ZnFe4CoO8
Bandgap: 1.31 eV

Bi12O15Cl6
Bandgap: 2.54 eV

lead(II) carbonate (PbCO3)
Bandgap: 4.4 eV

silver sulphite
Bandgap: 3.31 eV

beryllium silicate (Be2SiO4)
Bandgap: 8.5 eV

KBa2Ta3O10
Bandgap: 3.5 eV